Table 8. Band gap of some solids
Material	Eg (eV)
CsZnLaTe3	2.12
Na2Zn2S3	3.6